Reported measurements

compound & method & value [%/GPa] \\
\hline
MgO (Fm-3m, 298 K): relative change of the thermal conductivity per GPa of pressure (positive for a rise), near ambient pressure, from measurements up to 1.2 GPa at about 298 K & experiment & 5 \\